bismuth cobaltate
Band gap: 1.7 eV

potassium bismuthate
Band gap: 2.04 eV

BiOBr0.875I0.125
Band gap: 2.0 eV

Bi2Te2Se
Band gap: 0.3 eV

sodium bismuthate (NaBiO3)
Band gap: 2.6 eV

BiCuSeO
Band gap: 0.8 eV